Reported measurements

compound & method & electron affinity [eV] \\
\hline
GaN (P63mc, surface, (0001) face, wurtzite, 300 K) & experiment & 3.5 \\
KBr (Fm-3m) & experiment & 0.9 \\